Reported measurements

Experiment gives Bi2Pd (I4/mmm, at a low temperature, by relaxation calorimetry, on a single crystal) a Sommerfeld coefficient of 7.37 mJ/(mol K²).

Experiment gives LaRhGe3 (I4mm, by heat capacity, on a single crystal) a Sommerfeld coefficient of 4.92 mJ/(mol K²).

Experiment gives Ta2PdSe6 (C2/m, by relaxation calorimetry, on a polycrystal) a Sommerfeld coefficient of 6.4 mJ/(mol K²).

Experiments find that Yb2Ni12As7 (P-6, at low temperatures, by relaxation calorimetry, on a single crystal) has a Sommerfeld coefficient of 74.8 mJ/(mol K²).

Experiments find that UMn2Ge2 (I4/mmm, from 2 to 20 K, from the heat capacity, on a single crystal) has a Sommerfeld coefficient of 31 mJ/(mol K²).

Experiments find that UCoAl (P-62m, in the paramagnetic ground state, at 0.45 K, by relaxation calorimetry, on a single crystal) has a Sommerfeld coefficient of 75 mJ/(mol K²).

Experiment gives BiPd (P21, below 5 K, from the heat capacity, on a single crystal) a Sommerfeld coefficient of 4.41 mJ/(mol K²).

Experiments find that CeRh2As2 (P4/nmm, roughly, in a high magnetic field that suppresses superconductivity, in the limit of 0 K, from the heat capacity, on a single crystal) has a Sommerfeld coefficient of 1000 mJ/(mol K²).